Laboratory data

When Cr2As (P4/nmm, by neutron diffraction, on single crystals and powders) is measured, the magnetic order is antiferromagnetic. When Cr2Si2Tb (I4/mmm, of the Cr moments, for Cr) is measured, the magnetic order is antiferromagnetic. Researchers measured CuSb2U (P4/nmm) and found that its magnetic order is ferromagnetic. When CoTe2 (Pnnm, down to 1.8 K, by resistivity and heat capacity, on a single crystal) is measured, the magnetic order is none. When SmSiRu (P4/nmm, of the Sm moments, by magnetic measurements, at low temperature, for Sm) is measured, the magnetic order is ferromagnetic. When TbGeRh (Pnma, down to 1.8 K, by magnetic susceptibility, on a polycrystal) is measured, the magnetic order is antiferromagnetic. When Ba3LaRu2O9 (P63/mmc, in a collinear stripe pattern, at 1.5 K, by neutron diffraction, on a polycrystal) is measured, the magnetic order is antiferromagnetic. When FeCuO2 (R-3m, of the Fe moments, collinear, with four sublattices, by neutron diffraction, on a single crystal, at low temperature, for Fe) is measured, the magnetic order is antiferromagnetic. When CeCu5Au (Pnma, at low temperature) is measured, the magnetic order is antiferromagnetic. Researchers measured Cs3Fe2Br9 (P63/mmc, down to 2 K, from the magnetic susceptibility) and found that its magnetic order is antiferromagnetic. When PrCo2Si2 (I4/mmm, of the Pr moments, k = (0, 0, 1), at low temperature, for Pr) is measured, the magnetic order is antiferromagnetic. When Sr3NaIrO6 (R-3c) is measured, the magnetic order is none. When NiSi (Pnma, at 0.48 K, by elastic neutron scattering, on a powder) is measured, the magnetic order is none. When FeSn (P6/mmm, hexagonal kagome (CoSn type)) is measured, the magnetic order is antiferromagnetic. Researchers measured Rh2CoSb (I4/mmm, tetragonal D0_22 Heusler) and found that its magnetic order is ferromagnetic. Researchers measured EuPtIn (Pnma) and found that its magnetic order is antiferromagnetic. Researchers measured CeZn (Pm-3m, at low temperature) and found that its magnetic order is antiferromagnetic. When SrRu2As2 (I4/mmm, down to 1.8 K) is measured, the magnetic order is none. Researchers measured CeSnRh (P-62m, down to 0.05 K, by muon spin rotation) and found that its magnetic order is none. Researchers measured Zr2NiP2 (P63/mmc, down to 1.8 K, by magnetisation measurements, on a polycrystal) and found that its magnetic order is none. Researchers measured La3Ni2O6 (I4/mmm, down to 5 K, by nuclear magnetic resonance) and found that its magnetic order is none. Researchers measured MgPrSn (I4/mmm, in a commensurate pattern, by neutron diffraction, on a powder) and found that its magnetic order is antiferromagnetic. When Mn5Si3 (P63/mcm, non-collinear, on a bulk sample, at low temperature) is measured, the magnetic order is antiferromagnetic. When DyAl2 (Fd-3m, at 2 K, by magnetometry, on a polycrystal) is measured, the magnetic order is ferromagnetic. When EuCuAs (P63/mmc, hexagonal Ni2In-type) is measured, the magnetic order is antiferromagnetic. Researchers measured FeSb2 (Pnnm, down to 2 K, by SQUID magnetometry, on a single crystal) and found that its magnetic order is none. Researchers measured EuCu2Sb2 (P4/nmm, of the Eu moments, in a collinear A-type pattern, at 0.4 K, by neutron diffraction, on a powder, for Eu) and found that its magnetic order is antiferromagnetic. When TiFe (Pm-3m) is measured, the magnetic order is none. When CuHoIn (P-62m, by magnetic susceptibility) is measured, the magnetic order is antiferromagnetic. Researchers measured Li2FeSiO4 (Pnma, orthorhombic Pmnb polymorph) and found that its magnetic order is antiferromagnetic. Researchers measured Eu2IrMgO6 (P21/c, of the Ir moments, by magnetic measurements, on crystals grown from a flux, at low temperature, for Ir) and found that its magnetic order is antiferromagnetic. Researchers measured EuMnO3 (Pnma, of the Mn moments, in a canted A-type pattern, at 3 K, by neutron diffraction, on a powder, for Mn) and found that its magnetic order is antiferromagnetic.